Table 1. Band gap of some solids
Material	Eg (eV)
NiWO₄	2.97
NiAg₂O₂	0
Sr2Ni0.6Zn0.4TeO6	3.8
Ni₃Si	0
NiPSe₃	1.2
BiNi	0